Reported measurements

Sb2Se3 (Pnma): Volume of the seven-coordinate Sb(1)X7 polyhedron (X = S, Se) at the sulfur end of the Sb2Se3-Sb2S3 series; it shrinks steadily from 40.0 cubic angstroms at the selenium end as S replaces Se | experimental | value 35.9 A^3